Bandgap
- TlBiS2: 0.4 eV
- BiCoO3: 1.7 eV
- LaBi2ClO4: 2.79 eV
- Bi2Pd: 0 eV